Measured properties

InCl (Cmcm) was studied experimentally, and its melting point equals 498 K.

Bi (R-3m) was studied experimentally, and its melting point equals 544 K.

N2 (P63/mmc) was studied experimentally, and its melting point equals 63.15 K.

C8H6Br4 (P-1) was studied experimentally, and its melting point equals 430 K.

Ba (Im-3m) was studied experimentally, and its melting point equals 1000 K.

As measured, GaSb (F-43m) is found to have a melting point of 985 K.

As measured, Rb3NdBr6 (Fm-3m) is found to have a melting point of 998 K.

Ce(AlPt)2 (P4/nmm, polycrystal) was studied experimentally, and its melting point equals 1373 K.

As measured, C19H24N2O4 (P21/c) is found to have a melting point of 418 K.

As measured, NaSb (P21/c) is found to have a melting point of 738 K.

ICl (P21/c) was studied experimentally, and its melting point equals 300.5 K.

As measured, NaH2N (Fddd, powder) is found to have a melting point of 473 K.

K3SmCl6 (Fm-3m) was studied experimentally, and its melting point equals 1008 K.

Ag3PO4 (Fm-3m) was studied experimentally, and its melting point equals 1122 K.

LiInSe2 (Pna21) was studied experimentally, and its melting point equals 1188 K.

EuCl2 (Fm-3m) was studied experimentally, and its melting point equals 1125 K.